- ZrTiO4 (Pbcn): Young's modulus (measured) 161 GPa
- TiCo (Pm-3m): Young's modulus (measured) 143 GPa